For LiBaF₃, $E_g$ = 9.8 eV.

Going from Cd₂NF to GdSF, the gap rises from 2.48 eV to 2.53 eV.

Consider LiCaAlF₆, which has a gap of 12.65 eV.

Going from Cs₂AgF₄ to NiF₂, the gap rises from 2.2 eV to 9.0 eV.